For Gd2O3, the energy gap is 5.3 eV. The accepted value for the energy gap of CsHgGdSe3 is approximately 2.54 eV. The energy gap of Rb2Gd4Cu4S9 is about 1.94 eV. Gd is metallic, so its energy gap is 0 eV. Another example is LaGdCuO4, with an energy gap of approximately 1.8 eV. Y2GdSbO7 possesses an energy gap of around 2.44 eV.